Pt (Fm-3m, powder, 1473 K): Maximum solid solubility of Y in fcc Pt at 1473 K, approximate (X-ray diffraction shows only Pt at 0.99 at.% Y, and Pt plus Pt5Y at 1.23 at.% Y) | experimental | value 1 at.% Y